| Material | Bandgap (eV) |
|---|---|
| LaZrO2N | 2.8 |
| praseodymium chromite | 3.2 |
| BaBiClO2 | 3.71 |
| Bi2O3 (α) | 2.85 |
| strontium pyroantimonate (Sr2Sb2O7) | 4.0 |
| LiNb0.55Ta0.45O3 | 3.97 |